| Material | Bandgap (eV) |
|---|---|
| CuInS2 | 1.53 |
| K2TiCu2S4 | 2.04 |